[lab-measured] AlCuSe2 (I-42d, film): Activation energy (depth below the conduction band) of the donor in the Zn-related donor-acceptor pair emission at 2.51 eV in lightly Zn-doped CuAlSe2: value = 0.11 eV
[lab-measured] SrO (Fm-3m): Peak photon energy of the optical absorption band that the neutral oxygen vacancy (F centre, two trapped electrons) adds inside the band gap of SrO, at room temperature: value = 2.5 eV
[lab-measured] TiTe2 (P-3m1, film, 1 layer): Energy of the conduction-band minimum at M relative to the Fermi level (negative is below it) in single-layer Ti(Te,Se)2 with all Te replaced by Se, in the normal state; it is -0.08 eV in single-layer TiTe2: value = -0.03 eV
[lab-measured] KBr (Fm-3m, 295 K): Photon energy at the peak of the F absorption band in KBr: the optical transition, inside the band gap, of the electron trapped at a Br vacancy (neutral vacancy, F centre), at room temperature and 1 atm: value = 2 eV
[lab-measured] CsI (Pm-3m, film, 78 K): Hydrostatic deformation potential of the second (d-like conduction band) exciton peak at 78 K, from its linear shift under a few kbar; positive means the peak falls in energy on compression, so that the d-like band is inferred to become the lowest above 7 kbar: value = 2.1 eV
[lab-measured] CsI (Pm-3m): Photon energy of the alpha band in CsI: creation of an exciton next to an empty (positively charged) iodine vacancy, below the perfect crystal's absorption edge, at liquid-helium temperature: value = 5.17 eV
[lab-measured] TiO2 (P42/mnm, powder): Apparent optical absorption edge of rutile with 5% of Ti replaced by Rh, lowered from about 3 eV in undoped TiO2; thought to be a Rh4+ d-d transition that hides the band edge, not the true interband gap: value = 1.8 eV
[lab-measured] Nb3Cl8 (P-3m1, film, 1 layer, 4.6 K): Peak-to-peak separation of the lower and upper Hubbard bands in the tunnelling spectrum of a one-layer Nb3Cl8 sheet (between peak maxima, so larger than the edge-to-edge gap): value = 1.6 eV
[lab-measured] CuI (F-43m, film, 90 K): Approximate hydrostatic deformation potential of the band-edge exciton peaks of cubic CuI at 90 K, energy shift per unit relative volume change (negative: the peaks move to higher energy under pressure): value = -1 eV
[lab-measured] Te2Ir (P-3m1, 6-layer polytype, film, 1 layer, 4.7 K): Gap that opens when IrTe2 is thinned from two layers (metallic) to one layer on bilayer graphene, +/- 0.05 eV. It belongs to the 2x1 Ir-dimerised, charge-ordered reconstruction that this monolayer adopts, not to the undistorted 1T sheet: value = 1.02 eV
[lab-measured] Al (Fm-3m): Binding energy between a substitutional Mg atom and a nearest-neighbour vacancy in dilute fcc Al-Mg (positive means attraction; uncertainty ±0.04 eV, so zero within error): value = -0.01 eV
[lab-measured] TiO2 (P42/mnm): Activation energy of electrical conduction (200-370 K) in rutile TiO2-xFx with x = 0.3 (15% of O replaced by F); the authors ascribe it to excitation of Ti3+ d electrons into the conduction band. It rises with F content and is not the band gap: value = 0.17 eV